Copper(I) tetrachloroaluminate has an energy gap of 4.39 eV.

Cs4PbCl6 has an energy gap of 4.37 eV.

It takes 3.33 eV to lift an electron across the energy gap of CsBa2GeS4Cl.

Calcium dichloride (CaCl2) (E_g = 10.5 eV) is an insulator.